Table 4. Band gap of some solids
Material	$E_g$ (eV)
Cs2SnI5.28Br0.72	1.29
C16H22Cl6F2N2Sn	4.24
Ca3Rh4Sn13	0
SrSnO3	4.16